Values from experiment

- TbHO2 (P21/m): unit cell (experimental) a = 6.04 Å, b = 3.69 Å, c = 4.33 Å
- BaLu2Se4 (Pnma, 293 K): unit cell (experimental) a = 12.613 Å, b = 4.109 Å, c = 14.877 Å, 27.54 Å³ per atom
- C16H8I7S12 (P-1, 293 K): unit cell (experimental) 19.25 Å³ per atom
- U3Ag2Ge2O16 (Pnma, 296 K): unit cell (experimental) a = 10.046 Å, b = 7.47 Å, c = 17.776 Å, 14.50 Å³ per atom
- GeSe (Pnma, doped, orthorhombic Pnma, Pnma setting, 300 K): unit cell (experimental) a = 10.866 Å, b = 3.844 Å
- FeBO3 (R-3c, rhombohedral calcite structure): unit cell (experimental) a = 4.626 Å, c = 14.493 Å
- Cd3As2 (I41/acd, body-centred tetragonal I41/acd): unit cell (experimental) a = 12.665 Å, c = 25.516 Å
- MgH22SO15 (P-1, powder, 4.2 K): unit cell (experimental) a = 6.727 Å, b = 6.781 Å, c = 17.318 Å
- Ca3MnZnO6 (R-3c, powder, 25 K): unit cell (experimental) a = 9.133 Å, c = 10.623 Å
- LiLaGe2 (Pnma, 200 K): unit cell (experimental) a = 7.841 Å, b = 4.006 Å, c = 10.876 Å, 21.35 Å³ per atom
- Tb2Ge2Ru (C2/m): unit cell (experimental) 20.61 Å³ per atom
- Sr0.995Eu0.005H0.2F1.8 (Fm-3m): unit cell (experimental) a = 5.801 Å
- CsGaP3HO10 (P2/c, 295 K): unit cell (experimental) 14.36 Å³ per atom
- Co1.75FeTi0.25Al (Fm-3m): unit cell (experimental) a = 5.761 Å
- CaMg2Bi2 (P-3m1, powder, trigonal CaAl2Si2-type, 300 K): unit cell (experimental) a = 4.724 Å
- BaB2O4 (R3c, 298 K): unit cell (experimental) a = 12.569 Å, c = 12.771 Å, 13.87 Å³ per atom